Table 5. Band gap of some solids
Material	E_g (eV)
C₁₄H₈S₂	3.25
Ba3In2O5Cu2S0.5Se1.5	1.44